The band gap is 0.4 eV for Hg2GeTe4, 0 eV for Dy(FeGe)2, 2.3 eV for CsSn0.28Ge0.72Br3, 0.34 eV for Ru2Ge3 (high-temperature), 5.47 eV for Li2MgGeO4 and 1.26 eV for Cu2GeS1.2Se1.8.